The forbidden gap of Cr2AlC is 0 eV, as it is metallic.

For Al2Se3, the forbidden gap is 3.1 eV.